Experimental results

formula	heat capacity (measured) [J/(mol K)]
MoPb2O5 (C2/m, powder, 298.15 K)	172
CeTi2O6 (C2/m, 298.15 K)	173
Ti3O5 (C2/m, 298.15 K)	154.8
S (Fddd, 298.15 K)	22.6
Sr2CoMoO6 (I4/m, 298.15 K)	212.7
CoF2 (P42/mnm, 298.15 K)	68.79
Cd0.5Te0.5 (F-43m, 298 K)	25.08
AgI (P63mc, 298.15 K)	54.4
EuCu1.82Sb2 (P4/nmm, 300 K)	123
C (P63/mmc, 298.15 K)	8.52
FeCl2 (R-3m, 298.15 K)	76.59
Sn (I41/amd, 298.15 K)	27
Eu (Im-3m, 298.15 K)	27.7
Lu2O3 (Ia-3, 298.15 K)	101.8
W2B (I4/mcm, 298.16 K)	64.26
PbF2 (Pnma, 298.15 K)	74.01